$E_g$(Zn0.12Mn0.88Ga2Se4) = 2.65 eV. CsZnDyTe₃ has a wider band gap (2.12 eV) than Cu1.95Zn1.1Sn0.96Se4 (1.01 eV). Take the band gap of BaZn₂As₂ to be approximately 0.23 eV. BaZn(SeO₃)₂ is characterized by a band gap of 3.8 eV. It takes 2.21 eV to lift an electron across the band gap of ZnP₂ (P41212).